[lab-measured] Se (P3121, nanostructure): Increase (blue shift) of the A1 chain-breathing Raman mode (237 cm-1) of trigonal Se per 1% of uniaxial, not biaxial, compressive strain along the c axis (the chains), for compression up to about 0.9%; a positive value means the frequency rises under compression: value = 0.7 cm-1 per % strain
[lab-measured] As (Cmce, film, 15.8 nm): Slope of the out-of-plane Ag1 Raman mode (about 220 cm-1) of black arsenic with uniaxial strain along the armchair direction ([001] in Cmce), fitted on the tensile side, 0 to +0.31%. Positive strain is tensile, so the mode softens on stretching: value = -1.86 cm-1 per % strain